Ba3In2Cu2Se2O5 has a gap of 1.32 eV. Take the gap of Cu2ZnSn0.1Ge0.9S4 to be 2.2 eV. For Cu2.05Mn0.98Sn0.99Se4, $E_g$ = 1.21 eV. EuCuBi is metallic, so its gap is 0 eV. Ba2Cd2Cu2S5 ($E_g$ = 2.21 eV) is a semiconductor. Cu2BaGeSe4 is a semiconductor whose gap is 1.88 eV. CuSSe has no gap: it is a metal. $E_g$(Cu0.68Ga0.64Ge0.35S2) = 2.3 eV. Cu2S (chalcocite) is a semiconductor with a gap of around 1.2 eV. The valence and conduction bands of K2Cu2GeS4 are separated by 2.3 eV.